The bandgap of Bi2Zr2O7 (2.27 eV) is narrower than that of Cs3Bi0.8Sb1.2Br9 (2.45 eV).

SrBiClO2 possesses a bandgap of 3.5 eV.

For La0.92Bi1.08S3, E_g = 0.98 eV.

The valence and conduction bands of Na3BiO4 are separated by about 2.61 eV.

AgPbBiSe3's bandgap is about 0.48 eV.